Some typical values of the band-gap energy are 1.3 eV for BaSi2, 6.2 eV for BaB2O4, 2.09 eV for Ba3Sc0.5In1.5O5Cu2S2, 2.31 eV for Ba8Sn4S15, 4.5 eV for BaZr0.8Sn0.2O3, 3.09 eV for Ba3Sc2Cu2Se2O5, 0.62 eV for Ba3SiO, 3.1 eV for BaSnO3, 0 eV for Na2Ba6Si46 and 3.66 eV for Li2BaGeS4.